Tl6SI4 ($E_g$ = 2.04 eV) is a semiconductor.

$E_g$(Bi2Te1.6S1.4) = 0.2 eV.